How wide is the band gap in SnZrSe₃? It's about 1.07 eV.

Ti0.25Zr0.75 is a metal ($E_g$ = 0 eV).

The band gap of Zr₃Bi is 0 eV, as it is metallic.

Consider BaHf0.057Zr0.943S3, which has a band gap of 1.87 eV.

ZrSSe possesses a band gap of 1.46 eV.

ZrSi₂ is a metallic conductor, and has no band gap.